HgSO₄ ($E_g$ = 4.13 eV) is a wide-gap material. The conduction band of Hg₂GeTe₄ lies 0.4 eV above its valence band. The accepted value for the bandgap of BaHgSnSe₄ is approximately 1.98 eV. The bandgap of HgI is 2.37 eV. K₂Hg₃Ge₂S₈ is a semiconductor with a bandgap of around 2.7 eV. Hg is metallic, so its bandgap is 0 eV.